RhSe3
Bandgap: 0.7 eV

Hg3AsSe4I
Bandgap: 2.13 eV

AgInSnSe4
Bandgap: 0.94 eV

Gd1.05Sc0.95Se3
Bandgap: 1.2 eV

GaNb4Se8
Bandgap: 0.12 eV

Cu2Se
Bandgap: 1.2 eV

Ag2BaSiSe4
Bandgap: 1.83 eV

NaSbSe2
Bandgap: 1.3 eV

Ga0.6In1.4Se3
Bandgap: 2.09 eV

LiH3(SeO3)2
Bandgap: 4.9 eV